Band gap
- Cs2NaLa0.995Ce0.005Br6: 5.95 eV
- AgBr0.75I0.25: 2.45 eV